Another example is K₂BaSnS₄, with a band gap of 3.09 eV. K₄Nb₆O₁₇ (E_g = 3.3 eV) is a wide-gap material. KC₈ is a metal (E_g = 0 eV). KTiAsO₅ is known to have a band gap of around 3.29 eV. It takes 2.4 eV to lift an electron across the band gap of KAgTeS₃. K₂Zn₃S₄ has a band gap of 3.7 eV. The accepted value for the band gap of K₂Fe₄O₇ is 1.44 eV. E_g(KHgSbSe₃) = 1.85 eV. K₂TeI₆ has a 1.38 eV band gap. Another example is K₂Sn₂S₈, with a band gap of 2.16 eV.